The conduction band of Sr4V2(Se2O7)3 lies around 2.66 eV above its valence band. RbAgSe4 exhibits a gap of 1.58 eV. CsInSe2 has a 2.81 eV gap. With a gap of approximately 1.1 eV, MoSe2 is a semiconductor.